Measured properties

K0.4Na0.6Cl (Fm-3m, 298.15 K) by measurement -> unit cell a = 5.925 Å
Ag3Co2SbO6 (C2/m, powder, monoclinic honeycomb delafossite) by measurement -> unit cell a = 5.377 Å, b = 9.312 Å, c = 6.481 Å